Some typical values of the band-gap energy are 0 eV for thorium monosulphide, 0 eV for AuTh2, 0 eV for PdTh2, 0 eV for Co3Th7, 0 eV for ThTc2, 0 eV for Th3Al2, 0 eV for thorium(IV) carbide, 1.65 eV for ThSeO, 0 eV for titanium dihydride and 3.27 eV for Sr0.95Ti0.95Cu0.05O3.